Some typical values of the bandgap are 1.13 eV for HfSe2 and 2.27 eV for Ta0.5Hf0.5N0.5O1.5.